## YMnO3 (P63cm, powder, hexagonal, for Mn, 30 K)
Measured results
ordered moment: 2.9 μB